Laboratory data

NbB2 (P6/mmm, powder, AlB2-type hexagonal) by measurement -> unit cell a = 3.112 Å, c = 3.265 Å
C7H9N (C2/c, 150 K) by measurement -> unit cell 9.41 Å³ per atom
CsCu2I3 (Cmcm) by measurement -> unit cell a = 10.548 Å, b = 13.172 Å, c = 6.097 Å, 35.30 Å³ per atom
Eu2Pd2In (C2/c) by measurement -> unit cell b = 5.929 Å
GaSe (P-6m2) by measurement -> unit cell a = 3.743 Å, c = 15.919 Å, 24.14 Å³ per atom
Ti5Al11 (I4/mmm) by measurement -> unit cell a = 3.923 Å, c = 16.535 Å
C14H16N8O4Pt (P-1, 150 K) by measurement -> unit cell 10.41 Å³ per atom
Mg0.1Co0.9Ta2O6 (P42/mnm, 300 K) by measurement -> unit cell a = 4.732 Å, c = 9.172 Å
MnS2 (Pa-3, powder, pyrite, 55 K) by measurement -> unit cell a = 6.089 Å
MnH14C6N2Cl2O4 (P21, 293 K) by measurement -> unit cell 10.40 Å³ per atom
MnH13C4N2F6 (P-1, 293 K) by measurement -> unit cell 8.27 Å³ per atom
PH9C2SN4O4 (P-1, 295 K) by measurement -> unit cell 10.34 Å³ per atom
BaSm2S4 (Pnma) by measurement -> unit cell a = 12.262 Å, b = 4.121 Å, c = 14.713 Å, 26.55 Å³ per atom
CsSm2CuSe4 (Cmcm) by measurement -> unit cell a = 4.207 Å, b = 14.61 Å, c = 14.516 Å, 27.88 Å³ per atom
TlSbSe2 (Cmmm) by measurement -> unit cell a = 4.18 Å, b = 12 Å, c = 4.5 Å, 28.21 Å³ per atom
Eu7Cu44As23 (Fm-3m, 293 K) by measurement -> unit cell a = 16.649 Å, 15.59 Å³ per atom
Gd3SbO3 (C2/m, 293 K) by measurement -> unit cell a = 13.272 Å, b = 3.897 Å, c = 11.878 Å
HoPt3 (Pm-3m) by measurement -> unit cell a = 4.064 Å, 16.78 Å³ per atom
C9H12O (P-1, 233 K) by measurement -> unit cell 8.66 Å³ per atom
Fe4Te3Se (P4/nmm) by measurement -> unit cell c = 6.156 Å
C12H8S (P21, 293 K) by measurement -> unit cell 10.48 Å³ per atom
ScNiGe (Pnma) by measurement -> unit cell a = 6.454 Å, b = 4.071 Å, c = 7.068 Å
CoV2O6 (P-1, powder, 295 K) by measurement -> unit cell a = 7.18 Å, b = 8.899 Å, c = 4.812 Å
Na2Ca4ZrNbSi4O17F (P21) by measurement -> unit cell 12.74 Å³ per atom
ZnCu2H4S2O8 (P21/c, 293 K) by measurement -> unit cell 10.44 Å³ per atom
YbAsO4 (I41/amd, 293 K) by measurement -> unit cell a = 6.971 Å, c = 6.243 Å, 12.64 Å³ per atom
TlV3O8 (P21/m, 110 K) by measurement -> unit cell b = 8.381 Å
LaAgSO (P4/nmm) by measurement -> unit cell a = 4.05 Å, c = 9.039 Å
Ti3Ga (P63/mmc) by measurement -> unit cell a = 5.742 Å, c = 4.635 Å, 16.54 Å³ per atom
BaF2 (Fm-3m) by measurement -> unit cell a = 6.2 Å
MoS0.6Se1.4 (P63/mmc) by measurement -> unit cell c = 12.81 Å
SnSe (Pnma, film) by measurement -> unit cell a = 11.54 Å